The band gap is 3.26 eV for Zn0.95Mg0.05O, 3.41 eV for NaLiZnS2, 3.25 eV for Na2ZnGe2S6, 3.38 eV for ZnSb2O6, 0 eV for Zr2SC and 0 eV for Os2Zr.